CaTiO3 (Pnma, at 589 nm) by measurement -> refractive index 2.403